Laboratory data

| formula | unit cell, measured |
|---|---|
| C8H36B6CrO2 (P21/c, 153 K) | a = 7.076 Å, b = 16.985 Å, c = 7.985 Å |
| Sm2C(NO)2 (P-3m1, powder) | a = 3.828 Å, c = 8.267 Å |
| C (R-3m) | a = 2.456 Å, c = 10.041 Å, 8.74 Å³ per atom |
| CsBe2BO3F2 (C2) | 13.50 Å³ per atom |
| Ba2InTaO6 (Fm-3m) | a = 8.282 Å |
| ZrHg3(SeCl3)2 (P21/c) | b = 7.497 Å |
| Sr2Cr1.198Re0.802O6 (Fm-3m) | a = 7.813 Å |
| LiCaSb (Pnma) | a = 7.643 Å, b = 4.632 Å, c = 8.292 Å |